Table 7. Energy gap of some solids
Material	E_g (eV)
Pr₂TeO₆	3.7
Sc₂O₃	6.0
Li₂W₂O₇	4.03
PrO₂	2.0
Ni(HO)₂	3.5
Ce₂O₃	2.4